Band gap
- HgGa2Se4: 1.95 eV
- HgBi2S4: 1.41 eV